Co2O3
Band gap: 1.8 eV

Co3B
Band gap: 0 eV

Ti2Co
Band gap: 0 eV

CoBi3
Band gap: 0 eV

CoGe2
Band gap: 0 eV

BaCoSO
Band gap: 1.3 eV

YCr6Ge6
Band gap: 0 eV

CrSBr
Band gap: 1.5 eV

CrTaO4
Band gap: 2.82 eV

PdCrO2
Band gap: 0 eV